Laboratory data

## Mg0.55Zn0.45O (P63mc, wurtzite)
Measured results
band gap: 4.55 eV

## BiTeI (P3m1, trigonal polar layered, optical spectroscopy)
Measured results
band gap: 0.36 eV

## Ca3SiO (Imma, powder, diffuse reflectance)
Measured results
band gap: 0.87 eV

## RbLaS2 (R-3m, band edge in photoluminescence excitation)
Measured results
band gap: 3.84 eV

## PbIn6Te10 (P3221, optical absorption)
Measured results
band gap: 0.96 eV

## Ag2BiO3 (Pnn2, ceramic, orthorhombic Pnn2, spectroscopic ellipsometry)
Measured results
band gap: 1.25 eV

## BPS4 (Ibam, UV-vis-NIR spectroscopy)
Measured results
band gap: 3.3 eV

## GaSb (F-43m, film, zincblende, FTIR absorption spectroscopy with Varshni fit, 0 K)
Measured results
band gap: 0.81 eV

## CaSnN2 (R-3m, UV-vis diffuse reflectance)
Measured results
band gap: 2.3 eV

## CuH3C4IN (P-1, powder, diffuse reflectance)
Measured results
band gap: 2.28 eV

## Sr2InO3CuS (P4/nmm, powder, diffuse reflectance)
Measured results
band gap: 2.29 eV

## NiO (R-3m, film, optical transmittance)
Measured results
band gap: 3.7 eV

## CuInS2 (I-42d, chalcopyrite, photoluminescence, 4.2 K)
Measured results
band gap: 1.55 eV

## BaAg2SiS4 (I-42m, powder, diffuse reflectance)
Measured results
band gap: 2.32 eV

## NaCl (Fm-3m, at an uncertain temperature)
Measured results
band gap: 8.75 eV

## NiO (R-3m, film, optical transmittance)
Measured results
band gap: 3.6 eV

## Ag2Te (P21/c)
Measured results
band gap: 0.05 eV

## PbSe (Fm-3m, powder, diffuse reflectance)
Measured results
band gap: 0.27 eV

## VO2 (P21/c, monoclinic M1)
Measured results
band gap: 0.6 eV

## Cs2AgBi0.25Sb0.75Br6 (Fm-3m, film)
Measured results
band gap: 1.97 eV

## Sr2CrO4 (I4/mmm, film, in-plane optical conductivity)
Measured results
band gap: 0.3 eV

## CsBr (Pm-3m)
Measured results
band gap: 7.3 eV

## InCuSnS4 (I-4, nanostructure, UV-vis absorption)
Measured results
band gap: 1.4 eV

## CuCSNI0.01 (R3m, 3-layer polytype, film, optical absorption edge)
Measured results
band gap: 3.97 eV

## Cs3Sb0.48Bi1.52Cl9 (P321, diffuse reflectance)
Measured results
band gap: 2.88 eV

## Zr0.8Ti0.2O2 (P42/nmc, tetragonal, photocurrent spectroscopy)
Measured results
band gap: 3.68 eV

## NaScTe2 (R-3m, powder, optical absorption)
Measured results
band gap: 1.2 eV

## Zn2BHO4 (P21, powder, diffuse reflectance, 295 K)
Measured results
band gap: 5.33 eV

## AgBiI4 (R-3m, powder, rudorffite, hexagonal setting, UV-vis diffuse reflectance)
Measured results
band gap: 1.72 eV

## ZnO (P63mc, film, UV-Vis-NIR spectrophotometry)
Measured results
band gap: 3.31 eV

## ThNCl (P4/nmm, UV-vis diffuse reflectance)
Measured results
band gap: 3.79 eV

## Yb2O3 (Ia-3, optical spectra (Kimura et al. 2000))
Measured results
band gap: 5.05 eV